Thulium oxide (Tm2O3) (Eg = 5.4 eV) is an insulator.

For Y0.667Cu3Ti4O12, the energy gap is about 1.8 eV.

How wide is the energy gap in PbVO3Cl? It's 2.25 eV.

The valence and conduction bands of La3Ga5.5Nb0.5O14 are separated by around 3.95 eV.

For barium chromate (BaCrO4), Eg = 2.63 eV.

Sr3GeOSe4's energy gap is about 3.52 eV.